compound	Young's modulus (experimental) [GPa]
B4C (R-3m, ceramic, rhombohedral boron carbide, 300 K)	458.7
Ti2AlN (P63/mmc)	277